Thallium indium diselenide (TlInSe₂) has a band gap of 1.21 eV.

The band gap of Pt₃In₂ is 0 eV, as it is metallic.

What is the band gap of In0.75Tl0.25? It has none, as it is a metal.

Indium metal has a band gap of 0 eV. It is a metal.

AgInSnSe₄ has a band gap of about 0.94 eV.

E_g(strontium indate) = 3.6 eV.